Table 1. Bandgap of some solids
Material	$E_g$ (eV)
Cs2ZnSn3Se8	2.12
MnSb2Se4	0.31